Hg3S2I2's band gap is approximately 2.25 eV. With a band gap of approximately 0.4 eV, Hg2GeTe4 is a narrow-gap material. Dimercury diiodide is known to have a band gap of around 2.37 eV. For Ag2HgSnS4, the band gap is approximately 1.38 eV.